Mg2Ge0.2Si0.8
Band gap: 0.79 eV

Mg3N2
Band gap: 2.8 eV

HgMg2
Band gap: 0 eV

Zn0.5Mg0.5Ga2O4
Band gap: 4.75 eV

MgTa2O6
Band gap: 4.28 eV

Zn0.51Mn0.49Ga2Se4
Band gap: 2.38 eV

La2Mn2Se2O3
Band gap: 1.38 eV

NaSn0.5Mn0.5S2
Band gap: 0.7 eV

MnP
Band gap: 0 eV

Mn4Ta2O9
Band gap: 3.5 eV